BaCo₂Al₉ has a band gap of 0 eV. It is a metal. Take the band gap of BaS to be around 3.8 eV. Ba₂ZnTeO₆ has a band gap of 3.52 eV. Ba₂PbO₄ is characterized by a band gap of around 1.7 eV.